BiNiO3 is known to have a band gap of 1.1 eV.

Bi4Rh has no band gap: it is a metal.

The accepted value for the band gap of BiGdO3 is around 2.25 eV.

Bi3In5 is a metal (E_g = 0 eV).